Laboratory data

- CaF2 (Fm-3m): Wavelength of the near-infrared (second) d-d absorption band that eight-coordinated Co2+ introduces within the band gap of CaF2; a transition of the dopant, not the host's band gap: value (experimental) 1.5 micrometre